SrGeO3 (Pm-3m) exhibits a forbidden gap of 2.7 eV.

Take the forbidden gap of Sr2ZnMoO6 to be about 2.7 eV.

It takes 0.3 eV to lift an electron across the forbidden gap of Pr0.5Sr0.5MnO3.

With a forbidden gap of approximately 3.5 eV, Sr2MnGe2O7 is a wide-gap material.